For BaFe₂S₃, the band gap is around 0.16 eV.

LaMo₆S₈ has a band gap of 0 eV. It is a metal.

SnS0.8Se1.2 is known to have a band gap of 1.53 eV.

The accepted value for the band gap of CeYbS₃ is 1.3 eV.

Ba₂ThS₆ has a 2.46 eV band gap.

For LiCu₃TiS₄, $E_g$ = 2.23 eV.

TlBiP₂S₆ exhibits a band gap of about 1.81 eV.

For BaS, $E_g$ = 3.8 eV.

ZnIn₂S₄ (hexagonal) possesses a band gap of around 2.29 eV.

For CsYbZnS₃, the band gap is 2.61 eV.